- KFe2S3 (Cmcm, powder): unit cell (measured) a = 9.047 Å, b = 11.005 Å, c = 5.422 Å
- Ti2P3H7NO13 (P213, 295 K): unit cell (measured) a = 9.938 Å, 9.44 Å³ per atom
- NaYbSe2 (R-3m, 298 K): unit cell (measured) c = 20.772 Å
- Al3Zr (I4/mmm): unit cell (measured) a = 4.009 Å, c = 17.261 Å
- ZnSnF6 (R-3, powder): unit cell (measured) a = 5.216 Å, c = 13.801 Å
- PbC3ON7H3 (P21/c, 296 K): unit cell (measured) 11.36 Å³ per atom
- SiPt3 (Pm-3m, nanostructure): unit cell (measured) a = 3.88 Å
- Ca5Si2C2O13 (P21/c): unit cell (measured) 12.82 Å³ per atom
- AgPH15C6N3F6 (P-1, 150 K): unit cell (measured) 9.04 Å³ per atom
- UIrGe (Pnma, polycrystal): unit cell (measured) a = 6.867 Å, b = 4.302 Å, c = 7.576 Å
- PbZr0.4Ti0.6O3 (P4mm): unit cell (measured) a = 4.005 Å, c = 4.142 Å
- Sr2IrO4 (I41/acd, tetragonal layered perovskite, 4 K): unit cell (measured) a = 5.484 Å, c = 25.83 Å